Some typical values of the gap are 0 eV for NbMo6S8, 0 eV for Nb2N, 3.4 eV for Ba0.5Sr0.5Nb2O6, 3.4 eV for NaNbO3, 0 eV for Nb3In, 0.37 eV for Nb3Br8, 1.8 eV for SrNbO2N, 0 eV for FeNb4Se8, 0.38 eV for NbS3 (P21/m) and 0 eV for Nb3Au.